Ba1.8H2.6I exhibits a forbidden gap of around 3.1 eV.

Another example is LiI, with a forbidden gap of 6.1 eV.

Eg(C22H18NPCuI) = 2.3 eV.

RbPb2Br4I (Eg = 2.94 eV) is a semiconductor.

Pb2.8SBr1.8I1.9 is known to have a forbidden gap of 2.29 eV.

The accepted value for the forbidden gap of SnSe0.87S0.1I0.03 is 0.93 eV.